Table 8. Energy gap of some solids
Material	$E_g$ (eV)
Mg2PN3	5.0
HgMg	0
magnesium selenide	4.05
magnesium ditantalate	4.28
K2Mg0.5Zn2.5Se4	3.06
LaMg3	0